The band gap of Ga0.995B0.005Se is about 1.96 eV.

GaZr2 is a metallic conductor, and has no band gap.

Take the band gap of Li3GaP2 to be around 2.18 eV.

CuGa3Se5 is a semiconductor. Its band gap is 1.82 eV.